For Er₂Fe₃Si₅, the band gap is zero. Ga₄Fe₃ is metallic, so its band gap is 0 eV.